Band-gap energy
- MgY₂S₄: 2.38 eV
- Cs₂TiAg₂S₄: 2.44 eV
- Mg₂SnS₄: 2.05 eV
- Ti0.2Ta0.8S2: 0 eV
- Pu₃S₄: 0.5 eV
- CdIn₂Se₂S₂: 1.95 eV